{"formula": "Lu0.5Sc0.5MnSi (Pnma, calorimetric)", "source": "measured", "Debye temperature [K]": 393}